The accepted value for the band gap of Cs2SnBr4.25Cl1.75 is 3.33 eV. Consider Cs3Bi2Br4.44I4.56, which has a band gap of around 2.13 eV. Rb3Bi2Br9 and MgBr2 have band gaps of 2.62 and 8.2 eV, respectively. The conduction band of Bi4BrI3O4 lies approximately 1.78 eV above its valence band. Take the band gap of Cs3Bi1.6Sb0.4Br9 to be 2.52 eV.